EuAgSeF
Band gap: 2.11 eV

Sr₃Ti₂O₅F₄
Band gap: 3.51 eV

LaSeF (P4/nmm)
Band gap: 2.2 eV

BaSF
Band gap: 2.7 eV